Nb₂Pt is a metal ($E_g$ = 0 eV). Columbium is a metal, with no bandgap. For Nb₃Be, the bandgap is zero. $E_g$(Na0.5Bi2.5Nb2O9) = 3.46 eV. What is the bandgap of niobium(IV) selenide? It has none, as it is a metal. The bandgap of Nb₂SnO₆ is about 2.3 eV.